Measured properties

CdTe (F-43m): Approximate increase of the band gap of Cd1-xMgxTe for each 1% of Cd replaced by Mg, that is per 0.01 in x (positive: Mg widens the gap) | measured | value 17 meV per at.% Mg